Sr₃Ti₂O₇
Forbidden gap: 3.2 eV

SrBi₂Ta₂O₉
Forbidden gap: 4.0 eV

Sr(ZnSb)₂
Forbidden gap: 0.27 eV

Cu₂SrGeS₄
Forbidden gap: 2.8 eV

Sr
Forbidden gap: 0 eV

SrLaCuS₃
Forbidden gap: 1.86 eV